Eu(CdP)2 has a 1.23 eV band gap.

Zn0.83Cd0.17Se (Eg = 2.49 eV) is a semiconductor.

Cd4SiS6 possesses a band gap of 2.75 eV.

CsCdYSe3 has a band gap of 2.54 eV.

Take the band gap of K2Cd3Te4 to be 2.26 eV.

For Hg0.8Cd0.2Te, Eg = 0.17 eV.

The conduction band of CdAlInS4 lies around 3.2 eV above its valence band.

Cd3As1.32P0.68 (Eg = 0.23 eV) is a narrow-gap material.

SrCdSiS4 has a 3.61 eV band gap.

The conduction band of Sr2CdGe2OS6 lies approximately 3.13 eV above its valence band.